CsPbBr2.1Cl0.9's band gap is 2.47 eV. The band gap of Cs2SnCl2.97Br3.03 (3.59 eV) is narrower than that of Cs2SnCl5.6Br0.4 (3.87 eV). SnBr₂ is a wide-gap material with a band gap of about 3.4 eV. Cs3Bi0.8Sb1.2Br9 is a semiconductor with a band gap of around 2.45 eV. For Pb₃Se₂Br₂, the band gap is around 1.48 eV. HgBr₂ exhibits a band gap of 3.6 eV. LaOBr possesses a band gap of 5.35 eV. The accepted value for the band gap of LaBr₃ is 5.3 eV. For CuAlBr₂Cl₂, E_g = 4.39 eV.